For Co(SbO₃)₂, the band gap is 1.82 eV. Co₃Th₇ is a metal ($E_g$ = 0 eV). Co₃Sn₂S₂ is a metal, with no band gap. BaCo₂As₂ is a metal ($E_g$ = 0 eV). CoIn₈Y₂ is a metal, with no band gap. CuCo₂O₄ ($E_g$ = 1.38 eV) is a semiconductor. Another example is CoCl₂, with a band gap of 3.35 eV. Take the band gap of CoSb₂ to be 0.17 eV. The band gap of LaCo₂AsN is 0 eV, as it is metallic. What is the band gap of Co₂Ge? It has none, as it is a metal.